Experimental results

Experiment gives SiC (P63mc, 4H) a band gap of 3.29 eV.
Experiment gives Bi4Cl3IO4 (P4/nmm, optical absorption edge) a band gap of 2.24 eV.
Experiments find that SnSe (Pnma, orthorhombic Pnma layered, near-infrared absorption spectroscopy, 295 K) has a band gap of 0.83 eV.
Experiment gives Ga0.8In1.2Se3 (P61, position of the exponential absorption edge (optical pseudogap), along c, 295 K) a band gap of 2.16 eV.
Experiment gives CaTa4O11 (P6322, powder) a band gap of 4.4 eV.
Experiment gives Ga2O3 (Pna21, film, kappa, orthorhombic, spectral photoconductivity) a band gap of 4.59 eV.
Experiment gives GaP (P63mc, nanostructure, wurtzite, 4 K) a band gap of 2.13 eV.
Experiment gives WO3 (P21/c, nanostructure) a band gap of 2.55 eV.